Experimental results

Q: What unit cell has been measured for NaLa2RuO6 (P21/c)?
A: 13.24 Å³ per atom.

Q: What unit cell has been measured for Zn2PN3 (Cmc21, powder)?
A: a = 9.418 Å, b = 5.44 Å, c = 4.948 Å.

Q: What unit cell has been measured for C2H5O2N (P21, 294 K)?
A: 7.91 Å³ per atom.

Q: What unit cell has been measured for ThC (Fm-3m)?
A: a = 5.806 Å, 24.46 Å³ per atom.

Q: What unit cell has been measured for Al3P3H10C4NO13F (P-1, 293 K)?
A: 10.92 Å³ per atom.

Task: give the experimental result for K2Cu3O(SO4)3 (C2/c, powder, monoclinic, 2 K).
Answer: unit cell a = 18.976 Å, b = 9.5 Å, c = 14.197 Å

Task: give the experimental result for RbZn2P2HO8 (P-1, 298 K).
Answer: unit cell 14.92 Å³ per atom

Task: give the experimental result for Pb0.98In0.02Te (Fm-3m, nanostructure).
Answer: unit cell a = 6.441 Å

Q: What unit cell has been measured for KSbF4 (Pmmn)?
A: a = 11.549 Å, b = 16.276 Å, c = 4.543 Å, 17.79 Å³ per atom.

Q: What unit cell has been measured for BaCu2GeSe4 (P3121, 296 K)?
A: c = 16.266 Å.

Q: What unit cell has been measured for CsFe2Te3 (Cmcm, powder)?
A: a = 10.438 Å, b = 12.501 Å, c = 5.958 Å.

Q: What unit cell has been measured for CaPH5O6 (Cc, 60 K)?
A: 9.34 Å³ per atom.